| Material | Eg (eV) |
|---|---|
| manganese selenophosphate (MnPSe3) | 2.27 |
| manganese monophosphide | 0 |